Band-gap energy
- MgB7: 1.9 eV
- B (β-rhombohedral): 1.56 eV
- BaB2O4: 6.2 eV
- B2O3: 9.0 eV
- CH6BF4N3: 6.42 eV
- Mg10Ir19B16: 0 eV
- Ga0.995B0.005Se: 1.96 eV
- RbBe2BO3F2: 8.18 eV
- ZrB: 0 eV
- La2CaB10O19: 8.3 eV